Values from experiment

composition, source, unit cell
"Ba2CoAg2(SeO)2 (I4/mmm, powder, 298 K)", measured, c = 20.02 Å
"Co3P2H2O9 (P21/c, 150 K)", measured, 11.0 Å³ per atom